| Compound | Band-gap energy (eV) |
|---|---|
| BiYWO6 | 2.71 |
| CeV2BiO8 | 1.69 |
| BiI | 0.14 |
| Tl3Bi3(PS4)4 | 1.88 |